Band gap
- stannic selenide: 1.0 eV
- C₁₆H₂₂Br₆F₂N₂Sn: 2.58 eV
- Gd₂SnSe₅: 1.7 eV
- Cs₂Sn₂S₆: 2.44 eV